| Crystal | Band gap (eV) |
|---|---|
| Hg0.85Mn0.15Se | 0.41 |
| InHg | 0 |
| Hg3Te2Cl2 | 2.63 |
| HgO | 2.2 |
| Hg3AsS4Cl | 2.41 |
| KHgSb | 0.2 |